Band gap
- mercury gallium sulfide: 2.84 eV
- Y4GaSbS9: 2.06 eV
- Zn0.9Mn0.1Ga2Se4: 2.34 eV
- Ga2SnTa5: 0 eV
- BGSe: 2.64 eV
- GaNb4Se8: 0.12 eV